Values from experiment

[experimental] Si (Ia-3): Pressure at which body-centred cubic BC8 silicon (Si-III) changes, in a reversible first-order transition, to the rhombohedral R8 phase (Si-XII), which is the phase on the high-pressure side: value = 20 kbar
[experimental] FeSe (Cmme): onset of pressure-induced antiferromagnetic order from paramagnetic phase: value = 8 kbar